Ar (Fm-3m, 82 K) by measurement -> elastic constant C12 1.5 GPa
SrTiO3 (Pm-3m, cubic perovskite, 300 K) by measurement -> elastic constant C12 102 GPa